Cu2CdGeS3.2Se0.8 is characterized by a bandgap of approximately 1.88 eV.

Cu2GeS2.4Se0.6 has a bandgap of 1.57 eV.